Band gap
- I: 1.3 eV
- RbMoO₃(IO₃): 3.1 eV
- HgI: 2.37 eV
- Ba1.764H2.529I: 3.1 eV
- CuI: 3.0 eV
- Sn2SbS1.8Se0.2I3: 1.6 eV